{"formula": "RbFeS2 (C2/c, roughly, at 4 K, by inelastic neutron scattering, on a powder)", "source": "lab-measured", "highest magnon energy [meV]": 203}
{"formula": "CrSb (P63/mmc, roughly, by inelastic neutron scattering, on coaligned single crystals)", "source": "lab-measured", "highest magnon energy [meV]": 230}